Experimental results

Experiment gives C2O3F6 (P-1) a unit cell of 12.73 Å³ per atom.
Experiments find that MnH20C4S2N2O10 (P-1, 296 K) has a unit cell of 8.71 Å³ per atom.
Experiment gives Zn0.95Cu0.05O (P63mc, nanostructure) a unit cell of a = 3.25 Å, c = 5.206 Å.
Experiment gives Bi0.90Sb0.10 (R-3m, 300 K) a unit cell of a = 4.536 Å, c = 11.836 Å.
Experiment gives Nb3Cl7 (Cmce) a unit cell of a = 13.494 Å, b = 12.252 Å, c = 11.019 Å, 22.77 Å³ per atom.
Experiment gives BPd3 (Pnma, polycrystal, 293 K) a unit cell of a = 5.464 Å, b = 7.563 Å, c = 4.851 Å.
Experiments find that Cs3HSe2O8 (C2/c) has a unit cell of 19.81 Å³ per atom.
Experiments find that Mg5Si16Pt10 (F-43m) has a unit cell of a = 12.569 Å, 16.01 Å³ per atom.